Consider AgGa0.5In0.5Se2, which has a band gap of 1.4 eV.

Consider AgZnPS₄, which has a band gap of 2.76 eV.

Ag₅SbS₄ possesses a band gap of about 1.6 eV.

Consider pentasilver orthoperiodate, which has a band gap of about 1.4 eV.